| Crystal | Band gap (eV) |
|---|---|
| yttrium platinum antimonide (YPtSb) | 0.16 |
| ThPt2 | 0 |
| platinum monosilicide | 0 |
| UPt2Si2 | 0 |
| plutonium monosulphide | 0.24 |
| plutonium | 0 |
| PuPt2 | 0 |
| PuPd3 | 0 |
| Pu3S4 | 0.5 |
| Rb3Na(MoO4)2 | 4.84 |